Reported measurements

[lab-measured] Cs3Sb2I9 (P-3m1): melting point = 890 K
[lab-measured] Y (Im-3m): melting point = 1800 K
[lab-measured] Ti5Si3 (P63/mcm): melting point = 2400 K
[lab-measured] InP (F-43m): melting point = 1340 K
[lab-measured] In2Bi (P63/mmc): melting point = 363 K
[lab-measured] PtSb2 (Pa-3): melting point = 1500 K
[lab-measured] BaF2 (Fm-3m): melting point = 1630 K
[lab-measured] Ce (Im-3m): melting point = 1070 K
[lab-measured] C5H12 (Pbcn): melting point = 144 K
[lab-measured] Bi (R-3m): melting point = 545 K
[lab-measured] Sc2Ni7 (P63/mmc): melting point = 1540 K
[lab-measured] Rb2TeI6 (Fm-3m): melting point = 770 K
[lab-measured] Ge3Pb5O11 (P-6): melting point = 1010 K
[lab-measured] Cu2HgSnSe4 (I-42m, polycrystal): melting point = 981 K
[lab-measured] Zr5Ge3 (P63/mcm, roughly, from an assessed phase diagram): melting point = 2600 K
[lab-measured] LiGaCl4 (P21/c, powder): melting point = 435 K